Table 6. Band gap of some solids
Material	$E_g$ (eV)
CeNi2Sn2	0
Ni3S2	0
Sr2Ni0.2Zn0.8TeO6	4.05
Ni3V2O8	2.29